Laboratory data

composition	magnetic order (lab-measured)
FeNbO4 (P2/c, powder, monoclinic, ordered wolframite type)	antiferromagnetic
ReO2 (Pbcn, down to 2 K, by magnetic susceptibility and heat capacity, on a single crystal)	none
Gd(CuSi)2 (I4/mmm, of the Gd moments, collinear, with k = (1/2, 0, 1/2), at low temperature, for Gd)	antiferromagnetic
CoCrFeAl (Im-3m, disordered bcc, 300 K)	ferromagnetic
PrMn2Si2 (I4/mmm, of the Mn moments, down to 4.2 K, by magnetometry and Mössbauer spectroscopy, for Mn)	antiferromagnetic
Ti6Sn5 (P63/mmc, by magnetic susceptibility)	none
NaFeGe2O6 (C2/c, down to about 2 K, from the magnetic susceptibility, on a single crystal, in an incommensurate cycloid, by earlier neutron diffraction)	antiferromagnetic
TmTiGe (P4/nmm, of the Tm moments, by magnetic susceptibility, at low temperature, for Tm)	antiferromagnetic
CCo12Ge4U6 (Im-3m, down to 2 K, by SQUID magnetometry, on a polycrystal)	none
Tb4PtGa12 (Im-3m, at low temperature)	antiferromagnetic
GaMn (P4/mmm)	ferromagnetic
CeSbTe (P4/nmm, powder, tetragonal ZrSiS type, 1.5 K)	antiferromagnetic
URu2Si2 (I4/mmm, with a hidden order of unknown kind below 17.5 K)	none
PrMg2Cu9 (P63/mmc, down to 0.5 K, by heat capacity, on a single crystal)	none
F7K3Mn2 (I4/mmm, at low temperature)	antiferromagnetic
Mg0.5Fe0.5Sb2O4F0.31 (P42/mbc, schafarzikite-type, fluorine in channels, 4 K)	antiferromagnetic
UGaNi (P-62m, of the U moments, at low temperature, for U)	antiferromagnetic
MnS2 (Pa-3, pyrite)	antiferromagnetic
NiWO4 (P2/c, monoclinic wolframite)	antiferromagnetic
UFe6Ga6 (Immm, of the Fe moments, down to 5 K, by magnetisation and ac susceptibility, on a polycrystal, for Fe)	ferromagnetic
Co2TiAl (Fm-3m, at 1.8 K, from magnetisation curves, on an annealed ingot)	ferromagnetic
Mn2Sb (P4/nmm)	ferrimagnetic
LiCuVO4 (Imma, orthorhombic)	antiferromagnetic
KCo2As2 (I4/mmm, down to 1.8 K, by magnetic susceptibility and heat capacity, on a single crystal)	none